SnS1.7Se0.3 has a 1.87 eV gap.

KSc(SeO3)2 has a 5.4 eV gap.

Cu2BaSiSe4 has a gap of about 2.62 eV.

Cs2Ga2Se5 is characterized by a gap of 2.08 eV.

CsZnErSe3's gap is approximately 2.63 eV.

The conduction band of Ga0.6In1.4Se3 lies about 2.09 eV above its valence band.

For SnS0.3Se0.7, the gap is 0.91 eV.

Going from CuIn2Se3.5 to Cu1.1Al0.9Se1.9, the gap rises from 1.22 eV to 2.61 eV.

The conduction band of Cu2.05Mn0.98Sn0.99Se4 lies 1.21 eV above its valence band.